Laboratory data

## C18H10Br2N2O2 (C2/c, film, UV-Vis absorption onset)
Measured results
optical gap: 2.1 eV

## ThTeO (P4/nmm, at an unstated temperature, by optical absorption, on a single crystal)
Measured results
optical gap: 1.45 eV

## WS2 (P-6m2, film, 1 layer, photoluminescence)
Measured results
optical gap: 2.0 eV

## Rb3Na(MoO4)2 (P-3m1, UV-vis-NIR diffuse reflectance edge)
Measured results
optical gap: 4.84 eV

## WS2 (P63/mmc, few layer, 3 layers, trilayer, photoluminescence)
Measured results
optical gap: 1.53 eV

## BN (P63/mmc, luminescence excitation)
Measured results
optical gap: 5.96 eV

## BiTeBr (P3m1, infrared transmission onset, 300 K)
Measured results
optical gap: 0.59 eV

## Cs2SnI2Br4 (Fm-3m, UV-vis-NIR absorption edge)
Measured results
optical gap: 1.63 eV

## BaS (Fm-3m, at an unstated temperature)
Measured results
optical gap: 3.88 eV

## BaTeO3 (P21/m, from a Tauc plot for direct transitions, at an unstated temperature, by diffuse reflectance, on a powder)
Measured results
optical gap: 3.8 eV

## WSe2 (P63/mmc, few layer, 3 layers, 2H, photoluminescence, 300 K)
Measured results
optical gap: 1.46 eV

## HgBr2 (Cmc21, from a Tauc plot, at an unstated temperature, by diffuse reflectance)
Measured results
optical gap: 3.6 eV